Another example is CsCa₂Nb₃O₁₀, with a band gap of approximately 3.65 eV.

Holmium orthoniobate is a wide-gap material whose band gap is 4.93 eV.

What is the band gap of Ti(SnO₂)₂? It is about 1.5 eV.

The band gap of lithium carbonate is 7.5 eV.